UCoGa is a metallic conductor, and has no bandgap.

PuCoGa5 has a bandgap of 0 eV. It is a metal.

Co3B is a metal, with no bandgap.

The accepted value for the bandgap of Co2O3 is 1.8 eV.

CoAl is a metal (Eg = 0 eV).

NdCoAsO is metallic, so its bandgap is 0 eV.